| Crystal | Band gap (eV) |
|---|---|
| KMnCuTe2 | 0.95 |
| LuMnO3 | 1.1 |
| MnSb2Se4 | 0.31 |
| MnZnTe2 | 2.0 |
| MnNb3S6 | 0 |
| NaSn0.5Mn0.5S2 | 0.7 |
| Mn2B | 0 |
| Mn(SbO2)2 | 2.65 |
| Mn5Si3 | 0 |
| EuMn2P2 | 0.68 |